Band-gap energy
- Tm2S3: 2.43 eV
- SrTmCuS3: 2.57 eV
- TmTe: 0.3 eV
- TmNiSb: 0.26 eV
- CdTm2S4: 2.4 eV
- Tm: 0 eV